| Compound | Eg (eV) |
|---|---|
| BaFe2S3 | 0.16 |
| GeFe2O4 | 2.3 |
| FeP4 | 0.32 |
| CrFeAs | 0 |
| FeAsSe | 0.6 |
| Fe5Si3 | 0 |